Forbidden gap
- Pb0.88Ge0.12Se: 0.28 eV
- PbBr₂: 4.23 eV
- Pb₄SCl₆: 2.5 eV
- Pb₂WO₅ (C2/m): 3.9 eV
- Pb0.8Sn0.2S: 1.22 eV
- PbSe: 0.27 eV